Gadolinium(III) oxide ($E_g$ = 5.3 eV) is an insulator. PbBi2O6 is a semiconductor whose band gap is 1.92 eV. For thulia (Tm2O3), $E_g$ = 5.4 eV. For TbMn2O5, $E_g$ = 1.4 eV. Erbium manganite exhibits a band gap of about 1.6 eV. Pentasilver orthoperiodate has a 1.4 eV band gap. Yttrium indium oxide's band gap is 3.8 eV. For scandium orthoniobate, $E_g$ = 4.8 eV. The band gap of Cu6Ge6O18 is about 3.47 eV. For Ba2CoO2Ag2Se2, $E_g$ = 1.49 eV.